Another example is Cd(InTe2)2, with a band gap of about 1.15 eV.

VAl(TeO4)2 exhibits a band gap of 2.9 eV.

The band gap of PbIn6Te10 (1.08 eV) is narrower than that of CuBaSiTe3 (1.65 eV).

La2TeO6 is characterized by a band gap of 4.3 eV.

Another example is Ba2TeO, with a band gap of 2.93 eV.

AgTe3 is a metallic conductor, and has no band gap.

CuTlTe2 and Cs2Cd3Te4 have band gaps of 0.9 and 2.45 eV, respectively.

LaTe3 is a metallic conductor, and has no band gap.